{"formula": "BaSnO3 (Pm-3m, powder, 300 K): Highest Sr fraction x in Ba1-xSrxSnO3 (sampled in steps of 0.2) found still undistorted cubic Pm-3m at 300 K; at x = 0.4 the octahedra have tilted to give tetragonal I4/mcm", "source": "experimental", "value [Sr fraction x of the Ba sites]": 0.2}